Table 7. Bandgap of some solids
Material	Eg (eV)
Ga2Se0.6Te2.4	1.2
CdTe	1.48
Sn1.03Te	0.21
Bi₂Te₂Se	0.3
CuTe₂Cl	1.2
Hg₂TeBr₃	2.03
UAsTe	0
CuIn₅Te₈	0.94
TeO₃	3.25
PbBi0.4Sb1.6Te4	0.16